Band gap
- chromium antimony trisulfide: 0.9 eV
- InSbSe3: 1.1 eV
- Tl7Sb2: 0 eV
- Pb9Sb22S42: 1.48 eV